Bandgap
- HoNbO₄: 4.93 eV
- Ho₂S₃: 2.58 eV
- CsIO₃: 4.2 eV
- AgBiI₄: 1.72 eV
- SnI₂: 2.4 eV
- AgI (wurtzite): 3.0 eV